| Compound | Bandgap (eV) |
|---|---|
| B4.3C | 2.09 |
| C₂₄H₂₆N₂O₂S₂ | 2.74 |